The band gap is 0 eV for Mn₃SnC and 1.95 eV for Cu₂BaSnS₄.